Mg3Sb1.2Bi0.8 is characterized by a band gap of 0.24 eV. What is the band gap of MgYb2S4? It is 2.5 eV. It takes 2.02 eV to lift an electron across the band gap of Mg2GeSe4. CeMg3 is a metal, with no band gap. Mg3As2 has a 2.6 eV band gap. Mg2Ge is characterized by a band gap of about 0.54 eV.